CsBa₂Nb₃O₁₀
Band gap: 3.25 eV

cadmium iron oxide (CdFe₂O₄)
Band gap: 2.3 eV

OsTi
Band gap: 0 eV

Os₃Th₇
Band gap: 0 eV

Os₂Zr
Band gap: 0 eV

Y₃Os₈B₆
Band gap: 0 eV